The band gap of CsCdAuS2 (3.06 eV) is narrower than that of CsPb2Cl3.57Br1.43 (4.1 eV).

CsNdNb2O7 has a 3.64 eV band gap.

Take the band gap of CsSnBr0.99Cl2.01 to be 2.42 eV.

Cesium hexabromotellurate(IV) (Cs2TeBr6) possesses a band gap of 2.2 eV.

CsPbBr1.5Cl1.5 (E_g = 2.72 eV) is a semiconductor.